Measured properties

[experimental] C24H30N2O2S2 (P21/c): melting point = 395 K
[experimental] C10H10Fe (P21/c): melting point = 446 K
[experimental] NdS (Fm-3m): melting point = 2473 K
[experimental] H2SO4 (C2/c): melting point = 283.5 K
[experimental] BI3 (P63/m): melting point = 323 K
[experimental] Li8PbO6 (R-3): melting point = 1284 K
[experimental] Rb3NdCl6 (Fm-3m): melting point = 1060 K
[experimental] C5H9NO3S (P1): melting point = 382.9 K
[experimental] C11H9NO2S2 (P21/c): melting point = 516 K
[experimental] RbC2N3 (C2/c, powder): melting point = 463 K
[experimental] Sm3S4 (I-43d): melting point = 2355 K
[experimental] Ca2Al2SiO7 (P-421m): melting point = 1863 K
[experimental] CeTl3 (Pm-3m): melting point = 1333 K
[experimental] CaCl2 (P42/mnm): melting point = 1045 K
[experimental] Gd2S3 (I-43d, polycrystal): melting point = 2067 K
[experimental] EuIn2 (P63/mmc): melting point = 1253 K
[experimental] Tl2S (R3): melting point = 730.1 K
[experimental] CuBa (P63/mmc): melting point = 843 K
[experimental] LaAlO3 (Pm-3m): melting point = 2383 K
[experimental] BaGe4O9 (P321): melting point = 1665 K
[experimental] SbCl5 (P63/mmc): melting point = 276 K
[experimental] Sb2O3 (Pccn): melting point = 928.1 K
[experimental] BaS (Fm-3m): melting point = 2500 K
[experimental] CeBr3 (P63/m): melting point = 1005 K
[experimental] S(ClO)2 (Fdd2): melting point = 219 K
[experimental] RbHg2 (Imma): melting point = 530 K
[experimental] Pr26Ru8In9 (P4/mbm, polycrystal): melting point = 1027 K
[experimental] CsReO4 (I41/amd): melting point = 893 K
[experimental] Tl5Te3 (I4/mcm): melting point = 725 K
[experimental] CrSb (P63/mmc): melting point = 1383 K
[experimental] Ti (Im-3m): melting point = 1945 K
[experimental] K0.34Cs0.66Cl (Fm-3m): melting point = 889 K